Some typical values of the bandgap are 2.61 eV for CsYbZnS3, 1.63 eV for Cu2ZnGeSe4, 3.26 eV for Zn3GaInS6 and 0.4 eV for LaZn3P3.